Gap
- RbAgSe4: 1.58 eV
- Rb2SnCl6: 4.42 eV
- RbCuZrSe3: 0.95 eV
- RbCaF3: 10.9 eV